CrOCl has a 2.8 eV band gap.

The band gap in Cr2S3 amounts to around 0.9 eV.

CrSbS3 has a band gap of approximately 0.9 eV.

CrSi has a band gap of 0 eV. It is a metal.

CrSb2 (E_g = 0.16 eV) is a narrow-gap material.

AgCrSe2 is known to have a band gap of about 0.5 eV.

CrNbO4 is characterized by a band gap of 2.39 eV.

The band gap of CoLa3 is 0 eV, as it is metallic.

Co2O3 is a semiconductor with a band gap of approximately 1.8 eV.

CoTeO4 is known to have a band gap of 2.42 eV.